{"formula": "SiO2 (P42/mnm, powder)", "source": "measured", "unit cell": "a = 4.18 Å, c = 2.66 Å"}
{"formula": "V6O13 (Pc, 95 K)", "source": "measured", "unit cell": "11.5 Å³ per atom"}
{"formula": "La3Cd2As6 (C2/m, 293 K)", "source": "measured", "unit cell": "24.5 Å³ per atom"}
{"formula": "FeCuO2 (P63/mmc)", "source": "measured", "unit cell": "a = 3.04 Å, c = 11.45 Å, 11.4 Å³ per atom"}
{"formula": "CsGdCdTe3 (Cmcm, 293 K)", "source": "measured", "unit cell": "a = 4.51 Å, b = 16.78 Å, c = 11.82 Å, 37.3 Å³ per atom"}
{"formula": "BaAl2Si2O8 (P21/c)", "source": "measured", "unit cell": "14.4 Å³ per atom"}
{"formula": "K4V5CdClO15 (P4)", "source": "measured", "unit cell": "a = 9.1 Å, c = 5.33 Å, 17.0 Å³ per atom"}
{"formula": "SmZnSi (P6/mmm)", "source": "measured", "unit cell": "c = 4.09 Å"}
{"formula": "Fe2.84O4 (Fd-3m)", "source": "measured", "unit cell": "a = 8.38 Å"}
{"formula": "CsGaTiO4 (Pbcm)", "source": "measured", "unit cell": "a = 9.92 Å, b = 5.76 Å, c = 18.29 Å"}
{"formula": "PrAu3.86Al8Si1.14 (P4/mmm, 293 K)", "source": "measured", "unit cell": "a = 4.26 Å, c = 14.22 Å"}
{"formula": "NiS1.40Se0.60 (Pa-3, 12 K)", "source": "measured", "unit cell": "a = 5.75 Å"}
{"formula": "In2Se3 (R3m)", "source": "measured", "unit cell": "a = 4.05 Å, c = 28.77 Å, 27.2 Å³ per atom"}
{"formula": "NiAgO2 (R-3m)", "source": "measured", "unit cell": "a = 2.94 Å, c = 18.37 Å, 11.5 Å³ per atom"}
{"formula": "NaLuO2 (R-3m)", "source": "measured", "unit cell": "a = 3.32 Å, c = 16.5 Å"}
{"formula": "Tl2Pd3Se2 (R-3m)", "source": "measured", "unit cell": "a = 5.77 Å, c = 14.78 Å"}
{"formula": "KAgSe (P4/nmm)", "source": "measured", "unit cell": "a = 4.52 Å, c = 7.59 Å"}
{"formula": "CoS2 (Pa-3, 295 K)", "source": "measured", "unit cell": "a = 5.54 Å, 14.2 Å³ per atom"}
{"formula": "SnO2 (P42/mnm, nanostructure)", "source": "measured", "unit cell": "a = 4.75 Å, c = 3.18 Å"}
{"formula": "YIn3 (Pm-3m)", "source": "measured", "unit cell": "a = 4.6 Å, 24.3 Å³ per atom"}
{"formula": "PdO2 (P42/mnm, powder)", "source": "measured", "unit cell": "a = 4.48 Å, c = 3.1 Å"}
{"formula": "MgCrH10O9 (P-1, 296 K)", "source": "measured", "unit cell": "9.1 Å³ per atom"}
{"formula": "LaMg2Ni9 (R-3m)", "source": "measured", "unit cell": "a = 4.92 Å, c = 23.88 Å"}
{"formula": "PbTa3S6 (P63/mcm)", "source": "measured", "unit cell": "c = 14.84 Å"}
{"formula": "NbSbO4 (Pna21)", "source": "measured", "unit cell": "a = 5.56 Å, b = 4.93 Å, c = 11.79 Å, 13.5 Å³ per atom"}
{"formula": "C5H4ClCuN (P-1, 293 K)", "source": "measured", "unit cell": "11.9 Å³ per atom"}
{"formula": "LuGeAu (P63mc)", "source": "measured", "unit cell": "a = 4.38 Å, c = 7.11 Å, 19.7 Å³ per atom"}
{"formula": "Fe2As (P4/nmm)", "source": "measured", "unit cell": "a = 3.63 Å, c = 5.97 Å, 13.1 Å³ per atom"}
{"formula": "V2Ni3O8 (Cmce)", "source": "measured", "unit cell": "a = 5.94 Å, b = 11.42 Å, c = 8.24 Å, 10.7 Å³ per atom"}
{"formula": "Ho2MnCoO6 (P21/c, powder, 295 K)", "source": "measured", "unit cell": "a = 5.2 Å, b = 5.54 Å"}
{"formula": "CHN5 (Pbca, 293 K)", "source": "measured", "unit cell": "a = 6.83 Å, b = 11.13 Å, c = 8.18 Å, 11.1 Å³ per atom"}
{"formula": "SrTiO3 (I4/mcm, 50 K)", "source": "measured", "unit cell": "a = 5.51 Å, c = 7.8 Å"}